The band gap is 0 eV for Rh₁₇S₁₅, 0 eV for Rh₃Si₅Y₂, 0 eV for GdRh₂Si₂ and 0 eV for BaRh₂P₂.